- Pb0.9Sn0.1Se (Fm-3m, subtracted, 295 K): thermal conductivity (lab-measured) 1.19 W/(m K)
- Y2Si2O7 (C2/m, polycrystal, 295 K): thermal conductivity (lab-measured) 6.3 W/(m K)
- CuGaS2 (I-42d, 295 K): thermal conductivity (lab-measured) 9.3 W/(m K)
- SrO (Fm-3m, 300 K): thermal conductivity (lab-measured) 12 W/(m K)
- AgIn5S8 (Fd-3m, 300 K): thermal conductivity (lab-measured) 2.6 W/(m K)
- ZrCoSb (F-43m, polycrystal, 295 K): thermal conductivity (lab-measured) 19 W/(m K)
- SiO2 (P3121, along c, 300 K): thermal conductivity (lab-measured) 10.4 W/(m K)
- Cd3As2 (I41/acd, subtracted, 300 K): thermal conductivity (lab-measured) 0.7 W/(m K)
- Y2SiO5 (C2/c, polycrystal, 295 K): thermal conductivity (lab-measured) 3.5 W/(m K)
- KCl (Fm-3m, 300 K): thermal conductivity (lab-measured) 7.1 W/(m K)
- AgGaTe2 (I-42d, polycrystal, 295 K): thermal conductivity (lab-measured) 1.94 W/(m K)
- Sc0.18Al0.82N (P63mc, 200 nm, along c, 295 K): thermal conductivity (lab-measured) 4.7 W/(m K)
- Pb0.3Sn0.7Se0.3Te0.7 (Fm-3m, subtracted, 295 K): thermal conductivity (lab-measured) 0.63 W/(m K)
- Ca0.4Sr0.4Ba0.2F2 (Fm-3m, 300 K): thermal conductivity (lab-measured) 1.8 W/(m K)
- SnTe (Fm-3m, polycrystal, subtracted, 323 K): thermal conductivity (lab-measured) 3.78 W/(m K)
- Pb0.7Sn0.3Te0.7Se0.3 (Fm-3m, subtracted, 295 K): thermal conductivity (lab-measured) 0.54 W/(m K)
- NbCoSn (F-43m, polycrystal, subtracted, 323 K): thermal conductivity (lab-measured) 9.8 W/(m K)
- GdScO3 (Pnma, 350 K): thermal conductivity (lab-measured) 3.5 W/(m K)
- Ba(BO2)2 (R3c, along c, 300 K): thermal conductivity (lab-measured) 1.64 W/(m K)
- GaN (P63mc, 300 K): thermal conductivity (lab-measured) 200 W/(m K)
- Lu3Al5O12 (Ia-3d, 295 K): thermal conductivity (lab-measured) 8.3 W/(m K)
- YbCd2Sb2 (P-3m1, subtracted, 295 K): thermal conductivity (lab-measured) 1.99 W/(m K)
- YbZn2Sb2 (P-3m1, subtracted, 295 K): thermal conductivity (lab-measured) 2.76 W/(m K)
- NaF (Fm-3m, 300 K): thermal conductivity (lab-measured) 18.4 W/(m K)
- Nb0.85CoSb (F-43m, 100% dense, subtracted, 322 K): thermal conductivity (lab-measured) 5.9 W/(m K)
- BP (F-43m, 300 K): thermal conductivity (lab-measured) 350 W/(m K)
- GeSb2Te4 (R-3m, along c, subtracted, 300 K): thermal conductivity (lab-measured) 0.4 W/(m K)
- Pb0.4Sn0.6Te0.4Se0.6 (Fm-3m, subtracted, 295 K): thermal conductivity (lab-measured) 0.5 W/(m K)
- Cu3NbS3.8Se0.2 (P-43m, 323 K): thermal conductivity (lab-measured) 3.57 W/(m K)
- SnBi1.2Sb0.8Te3.6Se0.4 (R-3m, subtracted, 300 K): thermal conductivity (lab-measured) 0.27 W/(m K)
- MnPSe3 (R-3, in the basal plane, 295 K): thermal conductivity (lab-measured) 7 W/(m K)
- VCu3Se4 (P-43m, 295 K): thermal conductivity (lab-measured) 5.79 W/(m K)